Values from experiment

CuFe0.9736Mn0.0264O2 (R-3m, 3-layer polytype) | experimental | unit cell a = 3.035 Å, c = 17.167 Å
Co2Ge3Te3 (R-3, powder, 295 K) | experimental | unit cell a = 12.332 Å, c = 15.107 Å